For K2PdC2, the bandgap is approximately 2.55 eV. PbCO3's bandgap is 4.4 eV. Rb2HC3N3O3 is characterized by a bandgap of 4.96 eV. LaBrC has a bandgap of 0 eV. It is a metal. The bandgap of GdRh3C is 0 eV, as it is metallic. V2AsC is metallic, so its bandgap is 0 eV.